## SrIn2O4 (Pnma, polycrystal, 96.5% dense)
Experimental results
static permittivity: 12

## Ca4YB3O10 (Cm, along a)
Experimental results
static permittivity: 9.6

## Ca0.7Sr0.3MnO3 (Pnma)
Experimental results
static permittivity: 34

## Mg3(BO3)2 (Pnnm, powder)
Experimental results
static permittivity: 7.2